{"formula": "NaNiF3 (Pnma, along b): relative change of the static permittivity along b caused by antiferromagnetic ordering below 149 K", "source": "experimental", "value [%]": -0.4}
{"formula": "PbO2 (P42/mnm, powder): Volume decrease (positive means shrinkage) at the first-order transition at 7 GPa from CaCl2-type distorted rutile PbO2 to the cubic Pa-3 modified-fluorite phase, on compression", "source": "experimental", "value [%]": 6.9}